Table 5. Energy gap of some solids
Material	E_g (eV)
VSi2	0
Li2ZnSiS4	3.9
GdSi2	0
MgSiAs2	1.83